Some typical values of the energy gap are 5.1 eV for C4H10N2O4, 3.03 eV for ZnGeGaN3, 2.46 eV for Mn3As2H26S8N10 and 2.2 eV for CsTaN2.